The conduction band of Cd(LuS₂)₂ lies about 2.5 eV above its valence band.

Cd₂GaAgS₄ is a semiconductor. Its band gap is 2.28 eV.